What is the band gap of Cs₂Ga₂S₅? It is 2.91 eV. Consider Cs2SnI3.18Br2.82, which has a band gap of about 1.52 eV. CsCl is an insulator whose band gap is 8.3 eV. How wide is the band gap in Cs₂AgTlCl₆? It's 1.96 eV. Cs3Bi0.4Sb1.6Br9 and CsB₃O₅ have band gaps of 2.47 and 7.42 eV, respectively.